Table 6. Band gap of some solids
Material	E_g (eV)
WP2	0
CsPbPSe4	2.08
Na3PS4	4.05
LaCd3P3	0.73
UFe4P12	0.05
GaAs0.4P0.6	2.1
CoPS	0.4
RhP2	1.0
BaPtP	0
Ag3PS4	2.43